RbSc(SeO3)2
Bandgap: 4.9 eV

CuGaS1.5Se0.5
Bandgap: 2.29 eV

PdSe
Bandgap: 0.2 eV

CsInSn2Se6
Bandgap: 1.78 eV

AgGaSiSe4
Bandgap: 2.63 eV

Tl2CdGeSe4
Bandgap: 1.71 eV